Cd2GaAgS4 is a semiconductor. Its band gap is 2.28 eV.

For PbGa4S7, $E_g$ = 3.08 eV.